| Material | Eg (eV) |
|---|---|
| CuCrO2 | 3.2 |
| CrTaO4 | 2.82 |
| CrBr3 | 1.48 |
| PbCrO4 | 2.3 |
| Cr2B5 | 0 |
| Cr23C6 | 0 |
| MnCr2O4 | 2.5 |
| Na2Cr3As3 | 0 |
| La2CrO6 | 2.39 |
| TbCrO3 | 3.27 |